The valence and conduction bands of Cu3NbS3.2Se0.8 are separated by 2.43 eV.

Nb3Ga is a metal (Eg = 0 eV).

Nb5Si3 is a metal (Eg = 0 eV).

Nb2B5 is a metal (Eg = 0 eV).

NaYbO2 is a wide-gap material whose bandgap is 4.5 eV.

The bandgap is 2.07 eV in Na0.2K0.8AsSe2, against 1.93 eV in Na2MnGe2Se6.

Take the bandgap of K2Na2Sn3S8 to be approximately 2.38 eV.

The bandgap in NaI amounts to approximately 5.9 eV.

The accepted value for the bandgap of NaSnAs is 0.65 eV.